Cs2BiAgCl6
Band-gap energy: 2.77 eV

Cs3Bi0.4Sb1.6Br9
Band-gap energy: 2.47 eV

NaBiMoWO8
Band-gap energy: 3.24 eV

SiBiTe3
Band-gap energy: 0.25 eV

cesium nonachlorodibismuthate (Cs3Bi2Cl9)
Band-gap energy: 3.28 eV

bismuth triselenide (Bi2Se3)
Band-gap energy: 0.27 eV